Laboratory data

Sc0.946Fe3.934Al8 (I4/mmm, for Fe) | lab-measured | ordered moment 1.08 μB
CeCoSi (P4/nmm, powder, tetragonal CeFeSi type, for Ce, 1.7 K) | lab-measured | ordered moment 0.37 μB
Sr3SbFe3Si2O14 (P321, powder, for Fe, 1.8 K) | lab-measured | ordered moment 4.31 μB
Fe3PO4O3 (R3m, powder, rhombohedral, non-centrosymmetric, for Fe) | lab-measured | ordered moment 4.3 μB